Nb5Sb4 is metallic, so its band gap is 0 eV. It takes approximately 4.3 eV to lift an electron across the band gap of Ca2Nb2O7. NbMg2 is a metal (E_g = 0 eV). Sr2Nb2O7 is known to have a band gap of approximately 3.9 eV. NbC has a band gap of 0 eV. It is a metal. LiNb3O8's band gap is approximately 3.71 eV. The band gap of NiNb3S6 is 0 eV, as it is metallic. For Ba0.5Sr0.5Nb2O6, E_g = 3.4 eV. NbO2F is a wide-gap material with a band gap of 3.2 eV. Ti2Nb has a band gap of 0 eV. It is a metal.